Gap
- osmium disulfide (OsS₂): 2.0 eV
- NaLiZnS₂: 3.41 eV